The conduction band of ScV0.3P0.7O4 lies 3.94 eV above its valence band. For NaSc(SeO3)2, the band gap is around 5.5 eV. PdSc is a metal, with no band gap. ScV0.2P0.8O4 is known to have a band gap of 4.18 eV. The band gap in ScCuCa0.05O2 amounts to 3.93 eV. The band gap of ScPdSb is 0.23 eV. The accepted value for the band gap of Ba2ScTaO6 is approximately 4.66 eV. For CuScO2, the band gap is around 3.5 eV. How wide is the band gap in KSc(SeO3)2? It's 5.4 eV. For ZnSc2S2.8Se1.2, the band gap is 1.83 eV.